| Compound | E_g (eV) |
|---|---|
| Nb3O7F | 3.39 |
| LaS0.108Se0.892F | 2.23 |
| GdSF | 2.53 |
| PbVO2(SeO3)F | 2.69 |
| C20H6F12N2S2 | 2.91 |
| KF | 10.8 |
| Cs2AgF4 | 2.2 |
| NbO2F | 3.2 |
| Sr2F2Bi0.667S2 | 1.85 |
| NH4Be2BO3F2 | 8.12 |